The valence and conduction bands of CaFeSeO (Pnma) are separated by 1.83 eV. CaV2O4 is known to have an energy gap of about 0.07 eV. CaMnBi2 is a metal (E_g = 0 eV). The conduction band of CaLa4Ti4O15 lies 3.79 eV above its valence band. Consider CaSnN2, which has an energy gap of about 2.3 eV. Consider CaMnO3, which has an energy gap of 1.55 eV.